It takes about 3.22 eV to lift an electron across the forbidden gap of cobalt(II) tantalate.

TbCo₉Si₄ is a metal (E_g = 0 eV).

For cobalt chloride, the forbidden gap is around 3.35 eV.

What is the forbidden gap of ZrCo₂Zn₂₀? It has none, as it is a metal.

PdCoO₂ is a metal (E_g = 0 eV).

Co₂CrAl has a forbidden gap of 0 eV. It is a metal.